Table 7. Bandgap of some solids
Material	Eg (eV)
SnCu5	0
Cu3YS3	1.78
CuZn	0
CuIn5Te8	0.94
CuGa0.75In0.25Se2	1.46
La2CuSbS5	2.06
Cu0.645Ga0.615Ge0.38S2	2.28
Cu2ZnSiS4	3.04
YbCu2Ge2	0
SrLaCuS3	1.86